Forbidden gap
- BaLa2ZnO5: 4.7 eV
- LaCoAsO: 0 eV